{"formula": "H14PdC4N2Cl2 (P21/c, 293 K)", "source": "experimental", "unit cell": "10.42 Å³ per atom"}
{"formula": "ScSi2 (P6/mmm)", "source": "experimental", "unit cell": "a = 3.662 Å, c = 3.879 Å, 15.02 Å³ per atom"}